Values from experiment

## EuGePd (P21/c, by magnetic susceptibility, at low temperature)
Measured results
magnetic order: antiferromagnetic

## MgV2O4 (I-4m2, tetragonal distorted spinel)
Measured results
magnetic order: antiferromagnetic